In2Se3 (R3m, few layer, 3 layers, alpha, layered, hyperspectral optical transmission) | experimental | optical gap 2.8 eV
MoSe1.8Te0.2 (P63/mmc, 1 layer, photoluminescence peak) | experimental | optical gap 1.49 eV
Cs2NaPrCl6 (Fm-3m, nanostructure, UV-vis absorption) | experimental | optical gap 4.92 eV
Sn0.95V0.05O2 (P42/mnm, nanostructure, diffuse reflectance) | experimental | optical gap 2.61 eV
PbTe0.9972I0.0028 (Fm-3m, diffuse reflectance (DRIFTS), 295 K) | experimental | optical gap 0.33 eV
CoTa2O6 (P42/mnm, taking the gap as direct, at an unstated temperature, by diffuse reflectance, on a powder) | experimental | optical gap 3.22 eV
PdSe2 (Pbca, few layer, 5 layers, puckered pentagonal layered, optical absorption, 300 K) | experimental | optical gap 0.9 eV
PbTe0.996I0.004 (Fm-3m, diffuse reflectance (DRIFTS), 295 K) | experimental | optical gap 0.35 eV
NpO2 (Fm-3m, give or take 0.1, at room temperature, by optical absorption, on an epitaxial film) | experimental | optical gap 2.85 eV
Al2O3 (R-3c, alpha (corundum), optical absorption) | experimental | optical gap 8.7 eV
Mo0.83W0.17S2 (P63/mmc, 1 layer, A exciton in transmission, 0 K) | experimental | optical gap 1.94 eV
CaMnO3 (Pnma, at room temperature, from the onset of optical conductivity) | experimental | optical gap 1.55 eV
Cu1.92O0.99N0.09 (Pn-3m, film, Tauc plot (direct allowed)) | experimental | optical gap 2.5 eV
WS2 (P63/mmc, few layer, 3 layers, trilayer, photoluminescence) | experimental | optical gap 1.53 eV
Cs4PbI6 (R-3c, powder, diffuse reflectance, 295 K) | experimental | optical gap 3.06 eV
Cs3Bi1.6Sb0.4Br9 (P-3m1, absorption edge) | experimental | optical gap 2.52 eV